Consider K10Zn4Ge4S17, which has a band gap of around 3.34 eV.

The valence and conduction bands of CdGeP2 are separated by 1.8 eV.

Sr2GeSe4's band gap is 2.0 eV.

The valence and conduction bands of Ge0.8Si0.2 are separated by 0.86 eV.

Na8Pb2(Ge2S6)2 is a semiconductor. Its band gap is 2.43 eV.

The band gap of CuFe2Ge2 is 0 eV, as it is metallic.